The band gap in ZnCr2Se4 amounts to about 1.28 eV.

Take the band gap of CsZnErSe3 to be about 2.63 eV.

How wide is the band gap in Li2In2GeSe6? It's around 2.3 eV.

Cd4SiSe6 exhibits a band gap of around 1.95 eV.

The band gap is 1.82 eV in zinc indium selenide (ZnIn2Se4), against 1.65 eV in SnS1.4Se0.6.